What is the band gap of RhSe3? It is 0.7 eV. HfRh3 is metallic, so its band gap is 0 eV. YbRh2Si2 is a metal, with no band gap. For CuRh2Se4, the band gap is zero. What is the band gap of ThRh3? It has none, as it is a metal. RhI3 exhibits a band gap of 1.2 eV.